For InPd, the bandgap is zero. For Nb₃In, the bandgap is zero. It takes 0.88 eV to lift an electron across the bandgap of Tl₂InGaTe₄. Indium borate (InBO₃) is an insulator with a bandgap of approximately 5.3 eV. Na₃In₂P₃ exhibits a bandgap of around 1.27 eV. Ba₃In₂O₆ is a semiconductor. Its bandgap is around 2.8 eV. The conduction band of copper indium telluride (CuInTe₂) lies around 0.95 eV above its valence band. Consider Li₂In₂SiSe₆, which has a bandgap of approximately 2.54 eV. LaIn₃ has a bandgap of 0 eV. It is a metal. The bandgap of CuInSnSe₄ is 0.71 eV.